Experimental results

[experimental] ZrSiPt (Pnma, 295 K): unit cell = a = 6.597 Å, b = 3.902 Å, c = 7.54 Å, 16.17 Å³ per atom
[experimental] ZrS2 (P-3m1): unit cell = a = 3.661 Å, c = 5.815 Å
[experimental] BaMg2 (P63/mmc, 293 K): unit cell = a = 6.67 Å, c = 10.602 Å, 34.04 Å³ per atom
[experimental] H2CCl (Pnma, 160 K): unit cell = a = 7.872 Å, b = 9.404 Å, c = 5.886 Å, 13.62 Å³ per atom
[experimental] C6H15O7N3 (C2/c, 293 K): unit cell = 8.52 Å³ per atom
[experimental] MgAg (Pm-3m): unit cell = a = 3.28 Å, 17.64 Å³ per atom
[experimental] InGe3Te4 (Fm-3m): unit cell = a = 5.97 Å
[experimental] CuH6C6N4Cl2 (P21, 298 K): unit cell = 11.55 Å³ per atom
[experimental] FeSb2S4 (Pnma): unit cell = a = 11.44 Å, b = 3.76 Å, c = 14.12 Å, 21.69 Å³ per atom
[experimental] Ba4Ca4Tl3Cu6O19 (I4/mmm): unit cell = a = 3.84 Å, c = 67.4 Å, 13.80 Å³ per atom
[experimental] Ga2Se3 (Cc): unit cell = c = 6.66 Å
[experimental] SrAg2Sn2 (I4/mmm): unit cell = a = 4.67 Å, c = 11.73 Å
[experimental] ErAl7Au3 (R-3c): unit cell = a = 8.006 Å, c = 20.92 Å, 17.59 Å³ per atom
[experimental] CsReBr4 (Pbca): unit cell = a = 10.141 Å, b = 12.625 Å, c = 12.953 Å, 34.55 Å³ per atom
[experimental] ZrCo3B2 (R-3m, polycrystal): unit cell = a = 8.427 Å, c = 9.128 Å
[experimental] C20H12Br4Cl4Cu2F4N4 (C2/m, 170 K): unit cell = a = 14.946 Å, b = 15.233 Å, c = 6.738 Å
[experimental] Ba2InUO6 (Fm-3m): unit cell = a = 8.52 Å
[experimental] Zn0.8327Fe0.1673S (P63mc): unit cell = a = 3.831 Å, c = 6.272 Å
[experimental] ScRh2Ga (Fm-3m, polycrystal): unit cell = a = 6.192 Å
[experimental] ErPbAu (F-43m): unit cell = a = 6.694 Å, 25.00 Å³ per atom
[experimental] Zr2SC (P63/mmc, ceramic, 211 MAX phase, hexagonal): unit cell = a = 3.411 Å, c = 12.147 Å
[experimental] CeCoC2 (Cc): unit cell = b = 5.386 Å
[experimental] Pr4Se3O4 (Amm2): unit cell = a = 8.499 Å
[experimental] Mn1.1Fe0.9P0.5As0.4Ge0.1 (P-62m, hexagonal Fe2P-type, 298 K): unit cell = a = 6.223 Å, c = 3.427 Å